AgGaSnSe4 is a semiconductor with a band gap of about 1.7 eV. Take the band gap of Cs2SnGeBr6 to be 1.9 eV. Pb0.93Sn0.07Te has a 0.16 eV band gap. SnTa3 has no band gap: it is a metal. Bi2Sn2O7 possesses a band gap of around 2.75 eV. NaSn0.5Mn0.5S2 is known to have a band gap of 0.7 eV.